Gap
- InS: 1.9 eV
- LiCu₃TiS₄: 2.23 eV